Table 8. Bandgap of some solids
Material	E_g (eV)
Ag₂BaSiSe₄	1.83
BaLa₂Ti₃O₁₀	3.33